Sr2ZnSn2OS6
Bandgap: 3.52 eV

Ca2V2O7
Bandgap: 2.67 eV